## Zr2Ni21B6 (Fm-3m)
Experimental results
unit cell: a = 10.628 Å, 10.35 Å³ per atom

## Co (P63/mmc, nanostructure, 295 K)
Experimental results
unit cell: a = 2.51 Å, c = 4.085 Å